Calcium magnesium silicide is a narrow-gap material whose forbidden gap is about 0.26 eV.

Magnesium silicon arsenide (MgSiAs2)'s forbidden gap is 1.83 eV.

Lead magnoniobate possesses a forbidden gap of around 3.41 eV.

BaMg3SiN4 has a forbidden gap of 4.0 eV.

How wide is the forbidden gap in magnesium niobate? It's about 4.2 eV.

What is the forbidden gap of magnesium metatitanate? It is 3.7 eV.